Experiments find that Sr2I2O (Ibam, powder) has a unit cell of a = 7.452 Å, b = 12.983 Å, c = 6.492 Å.
Experiments find that HoZn3P3 (P63/mmc, polycrystal, 295 K) has a unit cell of a = 3.979 Å, c = 19.765 Å.
Experiment gives Lu7Ni2Te2 (Imm2) a unit cell of a = 3.817 Å, b = 15.086 Å, c = 9.377 Å, 24.54 Å³ per atom.
Experiment gives Al2SiO5 (Pnnm, andalusite, Pnnm setting, 298 K) a unit cell of a = 7.798 Å, b = 7.903 Å.
Experiments find that Zn2H6C6N9Cl (Pnma, 293 K) has a unit cell of a = 7.509 Å, b = 9.912 Å, c = 17.457 Å, 13.54 Å³ per atom.
Experiment gives Rb2AgAs3Se6 (P21/c) a unit cell of 29.29 Å³ per atom.
Experiment gives MgH10CO8 (P21/c) a unit cell of 8.59 Å³ per atom.
Experiment gives Li0.06Ni0.94O (Fm-3m) a unit cell of a = 4.169 Å.
Experiments find that Cs2SiAs2 (Ibam) has a unit cell of a = 7.571 Å, b = 14.425 Å, c = 6.42 Å.
Experiment gives YbAg (Pm-3m) a unit cell of a = 3.679 Å, 24.89 Å³ per atom.
Experiments find that KNd2CuS4 (Cmcm) has a unit cell of a = 4.058 Å, b = 13.744 Å, c = 13.927 Å, 24.27 Å³ per atom.
Experiments find that V5SiB2 (I4/mcm) has a unit cell of a = 5.81 Å, c = 10.79 Å, 11.38 Å³ per atom.